Mg3Al2Si3O12 (Ia-3d, 298.15 K) | measured | heat capacity 325.8 J/(mol K)
EuNiGe3 (I4mm, ceramic, BaNiSn3-type tetragonal, 300 K) | measured | heat capacity 122 J/(mol K)
KBO2 (R-3c, 298.15 K) | measured | heat capacity 66.72 J/(mol K)
Co3O4 (Fd-3m, 298.15 K) | measured | heat capacity 123.4 J/(mol K)
CdO (Fm-3m, 300 K) | measured | heat capacity 43.66 J/(mol K)
Th (Fm-3m, 298.15 K) | measured | heat capacity 27.3 J/(mol K)
Cr (Im-3m, 298.15 K) | measured | heat capacity 23.4 J/(mol K)
Na2SO3 (P-3, 298.15 K) | measured | heat capacity 120.3 J/(mol K)
KClO4 (Pnma, 298.15 K) | measured | heat capacity 112.4 J/(mol K)
UO2 (Fm-3m, 295 K) | measured | heat capacity 63.81 J/(mol K)
TiPbO3 (P4mm, 298 K) | measured | heat capacity 106 J/(mol K)
YbMg2Bi2 (P-3m1, 300 K) | measured | heat capacity 121 J/(mol K)
CaF2 (Fm-3m, 300 K) | measured | heat capacity 68.7 J/(mol K)
Dy2O3 (Ia-3, 298.15 K) | measured | heat capacity 116.3 J/(mol K)
NbAlO4 (C2/m, polycrystal, 273 K) | measured | heat capacity 98.88 J/(mol K)
BeSO4 (I-4, 298.15 K) | measured | heat capacity 85.68 J/(mol K)
Nd (P63/mmc, 298.15 K) | measured | heat capacity 27.5 J/(mol K)
UO3 (Fddd, 298.15 K) | measured | heat capacity 81.68 J/(mol K)
CaCo1.86As2 (I4/mmm, collapsed-tetragonal ThCr2Si2-type, 295 K) | measured | heat capacity 119 J/(mol K)
WS2 (P63/mmc, 298.15 K) | measured | heat capacity 63.84 J/(mol K)
SiO2 (P3121, 298.15 K) | measured | heat capacity 44.4 J/(mol K)
Lu (P63/mmc, 298.15 K) | measured | heat capacity 26.9 J/(mol K)
GdAgGe (P-62m, hexagonal ZrNiAl-type, 295 K) | measured | heat capacity 72.12 J/(mol K)
Pu2Pt3Si5 (Ibam, orthorhombic U2Co3Si5-type, 300 K) | measured | heat capacity 210 J/(mol K)
CdCl2 (R-3m, 298.15 K) | measured | heat capacity 74.7 J/(mol K)
B0.857143O0.142857 (R-3m, 298.15 K) | measured | heat capacity 10.24 J/(mol K)
Cu0.665Zn0.335 (Fm-3m, 303.52 K) | measured | heat capacity 24.65 J/(mol K)
Cs2CO3 (P21/c, 298.15 K) | measured | heat capacity 123.9 J/(mol K)
AlCl3 (C2/m, 298.15 K) | measured | heat capacity 91.08 J/(mol K)
FeCl3 (R-3, 298.15 K) | measured | heat capacity 96.72 J/(mol K)
Ba (Im-3m, 298.15 K) | measured | heat capacity 28.11 J/(mol K)
AsS (P21/c, 298.15 K) | measured | heat capacity 47.02 J/(mol K)